Some typical values of the bandgap are 2.56 eV for Ce6Si4S17, 1.67 eV for KSbS2, 1.35 eV for WS2 and 2.71 eV for Ag5P(S2Cl)2.